Q: What unit cell has been measured for H8C2SeS2Br2N4 (P21/c)?
A: 13.92 Å³ per atom.

Q: What unit cell has been measured for CuH6C6N4 (P21/c, 123 K)?
A: 10.61 Å³ per atom.

Task: give the experimental result for CsPbI3 (Pnma, powder).
Answer: unit cell a = 10.455 Å, b = 4.801 Å, c = 17.773 Å

Q: What unit cell has been measured for TlH3C6Cl2O (I41/a, 273 K)?
A: a = 17.376 Å, c = 10.304 Å, 14.96 Å³ per atom.

Task: give the experimental result for Li2GeTeO6 (R3, 273 K).
Answer: unit cell a = 4.996 Å, c = 14.335 Å

Q: What unit cell has been measured for Na3OI (Pm-3m, powder, 295 K)?
A: a = 4.689 Å.

Q: What unit cell has been measured for U2Fe2Sn (P4/mbm)?
A: a = 7.296 Å.

Q: What unit cell has been measured for C12H16CdN2O8 (C2/m, 293 K)?
A: 9.86 Å³ per atom.